| Crystal | Gap (eV) |
|---|---|
| Zn0.07Ga0.93N0.93O0.07 | 2.89 |
| C4H10N2O4 | 5.1 |
| BaSrTa2(NO2)2 | 1.95 |
| C4H4N6O5 | 2.45 |
| LaWN3 | 1.2 |
| BaHfN2 | 2.17 |
| C20H6F12N2S2 | 2.91 |
| Sr3SbN | 1.15 |
| TiN | 0 |
| CH6BF4N3 | 6.42 |